Lithium tungstate (Li₂WO₄) exhibits a band gap of 4.1 eV. Zirconium tungstate (ZrW₂O₈) is known to have a band gap of approximately 4.0 eV. The accepted value for the band gap of Ba0.75Sr1.25ZnWO6 is 3.58 eV. NaBi(WO₄)₂'s band gap is 3.47 eV.